Bandgap
- Bi₂Pd(SeO₃)₄: 2.06 eV
- cadmium iron oxide: 2.3 eV
- RbOs₂O₆: 0 eV
- cobalt gallate (CoGa₂O₄): 3.55 eV
- lithium hexatitanate (Li₂Ti₆O₁₃): 3.52 eV
- LiLu(MoO₄)₂: 3.58 eV
- ferric titanate: 2.2 eV
- LiH₃(SeO₃)₂: 4.9 eV
- NaYbO₂: 4.5 eV
- potassium vanadium trioxide (KVO₃): 3.1 eV